The band gap in Bi₂Fe₄O₉ amounts to 2.1 eV. The band gap in BiTaO₄ amounts to about 2.7 eV. How wide is the band gap in Cs3Sb0.26Bi1.74Cl9? It's around 2.95 eV. Mg3Sb1.2Bi0.8 has a band gap of around 0.24 eV.